Table 8. Band-gap energy of some solids
Material	Eg (eV)
Ti0.95Zr0.05O2	2.81
Li₂PdO₃	2.29
Na₂La₂Ti₃O₁₀	3.5
bismuth zirconate	2.27
Gd₂SO₂	4.6
gadolinium orthoferrite	2.21